For CeMo₂Si₂C, the band gap is zero.

The band gap of V₂GeC is 0 eV, as it is metallic.

RbPbCO₃F exhibits a band gap of 4.1 eV.

C₈H₂₂N₂O₂₀ has a wider band gap (4.01 eV) than C₄H₄N₆O₅ (2.45 eV).

For V₂AlC, the band gap is zero.

The band gap of Na₂Ca₂(CO₃)₃ is around 6.05 eV.

VC0.5 has no band gap: it is a metal.

ErNi₂B₂C is metallic, so its band gap is 0 eV.

MnC₂(SN)₂ exhibits a band gap of 4.2 eV.